Experimental results

As measured, Sr2H3I (P-3m1) is found to have a unit cell of a = 4.26 Å, c = 7.749 Å.
RbMnAs (P4/nmm, powder, 288.3 K) was studied experimentally, and its unit cell equals c = 8.108 Å.
Ir0.58Sn0.42O2 (P42/mnm, film) was studied experimentally, and its unit cell equals a = 4.59 Å, c = 3.148 Å.
As measured, Al2CdSe4 (I-4) is found to have a unit cell of a = 5.747 Å, c = 10.68 Å, 25.20 Å³ per atom.
As measured, NbGaO4 (C2) is found to have a unit cell of 12.59 Å³ per atom.
As measured, NaLuO2 (R-3m) is found to have a unit cell of a = 3.352 Å, c = 16.53 Å.
EuMg2Sb2 (P-3m1, powder, trigonal CaAl2Si2-type, 300 K) was studied experimentally, and its unit cell equals a = 4.686 Å, c = 7.723 Å.
SrFeO2 (P4/mmm, powder, 295 K) was studied experimentally, and its unit cell equals a = 3.991 Å, c = 3.475 Å.
C12H24MnN6O2S4 (P21/c, 301 K) was studied experimentally, and its unit cell equals a = 11.245 Å, b = 7.413 Å, c = 13.846 Å.
As measured, RbAuI3 (C2/m, 295 K) is found to have a unit cell of b = 7.932 Å.
La2Ir3Sb4 (Pnma, orthorhombic Pr2Ir3Sb4 type, Pnma setting, 300 K) was studied experimentally, and its unit cell equals a = 16.219 Å, b = 4.586 Å, c = 10.998 Å.
BrF3 (Cmc21) was studied experimentally, and its unit cell equals a = 5.315 Å, b = 7.305 Å, c = 6.624 Å, 16.07 Å³ per atom.
LuPdBi (F-43m, half-Heusler (MgAgAs type), 295 K) was studied experimentally, and its unit cell equals a = 6.568 Å.
As measured, Mg0.9Cd0.1CO3 (R-3c) is found to have a unit cell of a = 4.662 Å, c = 15.166 Å.
As measured, NaAlSi2O6 (C2/c, 166 K) is found to have a unit cell of 10.03 Å³ per atom.
BaVOF4 (Fdd2) was studied experimentally, and its unit cell equals a = 7.92 Å, b = 27.608 Å, c = 7.375 Å, 14.40 Å³ per atom.